Measured properties

Measurements on CoV2O6 (C2/m, including a large orbital part, at 4 K, by neutron diffraction, on a powder, for Co) yield an ordered moment of 4.77 μB.
By experiment, one obtains for Cu0.5Zn0.5Cr2Se4 (Fd-3m, for Cr) an ordered moment of 2.49 μB.
Measurements on HoV6Sn6 (P6/mmm, for Ho, 1.8 K) yield an ordered moment of 6.4 μB.
Measurements on Ca2Sr2IrO6 (R-3, K4CdCl6-derived rhombohedral, for Ir) yield an ordered moment of 0.66 μB.
Measurements on Cu3Mo2O9 (Pnma, the largest of the copper sites' moments, at 1.6 K, by neutron diffraction, on a powder, for Cu) yield an ordered moment of 0.74 μB.
By experiment, one obtains for LaSr2Mn2O7 (I4/mmm, bilayer Ruddlesden-Popper, tetragonal, type-A AFM, for Mn, 20 K) an ordered moment of 2.63 μB.
Measurements on Pr2CuO4 (I4/mmm, at a low temperature, by neutron scattering, for Cu) yield an ordered moment of 0.4 μB.
By experiment, one obtains for Cs2CoCl4 (Pnma, give or take 0.4, at 0.08 K, by neutron diffraction, on a single crystal, for Co) an ordered moment of 1.7 μB.
By experiment, one obtains for Ho2Ni1.78In (P4/mbm, for Ho, 1.6 K) an ordered moment of 7.93 μB.
Measurements on SrCr2As2 (I4/mmm, give or take 0.1, at 12 K, by neutron diffraction, on a polycrystal, for Cr) yield an ordered moment of 1.9 μB.
Measurements on ErMn6Sn6 (P6/mmm, hexagonal, ferrimagnetic, for Er, 5 K) yield an ordered moment of 7.998 μB.
By experiment, one obtains for ZrFe2 (Fd-3m, for Zr, 4.2 K) an ordered moment of -0.32 μB.
By experiment, one obtains for LaFe2AsN (Cmcm, powder, for Fe, 300 K) an ordered moment of 1.7 μB.
Measurements on Nd2NaOsO6 (P21/c, at 4 K, by neutron diffraction, on a powder, for Nd) yield an ordered moment of 1.6 μB.
Measurements on MnO2 (P42/mnm, rutile, for Mn) yield an ordered moment of 2.34 μB.
By experiment, one obtains for Th(Al2Fe)4 (I4/mmm, powder, for Fe, 1.5 K) an ordered moment of 1 μB.